Cu2Sn0.5Si0.5S3 is a semiconductor whose gap is around 1.4 eV. CuAl0.5Ga0.5Se2 (Eg = 2.21 eV) is a semiconductor.